Sr2ScO3CuS and SrO have band gaps of 3.17 and 5.8 eV, respectively.